[measured] BaSbO3 (Fm-3m, powder, breathing-distorted cubic perovskite): highest zone-centre phonon = 672 cm⁻¹
[measured] ZrS2 (P-3m1, 1T trigonal, 300 K): highest zone-centre phonon = 334 cm⁻¹